[measured] LiNi0.5Mn1.5O4 (P4332, from Kouvel–Fisher plots of the magnetisation, on a nanocrystalline sample): Curie temperature = 125.8 K